Some typical values of the band gap are 0.15 eV for RuGe and 2.06 eV for NaGe3P3.